Laboratory data

By experiment, one obtains for La3C2Br3 (C2221) a unit cell of a = 11.533 Å, b = 17.07 Å, c = 17.054 Å, 26.23 Å³ per atom. By experiment, one obtains for Sr2Sn (Pnma) a unit cell of a = 8.401 Å, b = 5.378 Å, c = 10.078 Å, 37.94 Å³ per atom.